Table 5. Band gap of some solids
Material	$E_g$ (eV)
B4Rh4Sm	0
SmHfO2N	2.85